The valence and conduction bands of KInSnS4 are separated by approximately 2.3 eV. How wide is the band gap in Ba3GeS5? It's 3.0 eV. The conduction band of Cu0.665Ga0.635Ge0.36S2 lies approximately 2.28 eV above its valence band. The band gap is 2.2 eV in BaCu3GaS4, against 1.44 eV in CuBiSCl2. ZnTm2S4 is a wide-gap material with a band gap of about 3.6 eV. The band gap of SnS0.8Se1.2 (1.53 eV) is narrower than that of K2Zn3S4 (3.7 eV). Lutetium sesquisulfide (Lu2S3) has a band gap of 3.18 eV. The band gap in Cu2CdGeS2.4Se1.6 amounts to 1.75 eV.